| Material | $E_g$ (eV) |
|---|---|
| Lu0.5Ho0.5VO4 | 3.68 |
| Ho2Al3Si2 | 0 |
| holmium oxide | 5.3 |
| holmium vanadate | 3.79 |
| holmium (Ho) | 0 |
| diholmium trisulfide (Ho2S3) | 2.58 |
| Ho3GaS6 | 3.03 |
| SnSe0.87S0.1I0.03 | 0.93 |
| Cs2AgBr2I | 3.53 |
| (NH4)2PtI6 | 1.36 |